Laboratory data

compound	electron mobility (measured) [cm²/(V s)]
ZnTe (F-43m, 298 K)	340
Ba0.9973La0.0027SnO3 (Pm-3m, 3.3e+19 carriers per cm³, Hall, 295 K)	219
Cu3N (Pm-3m, film, 2e+16 carriers per cm³, Hall, 295 K)	32
ZnSe (F-43m, 295 K)	600
Ga2O3 (R-3c, 2.2e+16 carriers per cm³, Hall, 295 K)	203
As2Se3 (P21/c, along b, drift, 295 K)	80
InAs0.32P0.68 (F-43m, 2e+16 carriers per cm³, Hall, 300 K)	5060
Sc0.89Al0.11N (Fm-3m, film, 7.9e+20 carriers per cm³, Hall, 295 K)	6.7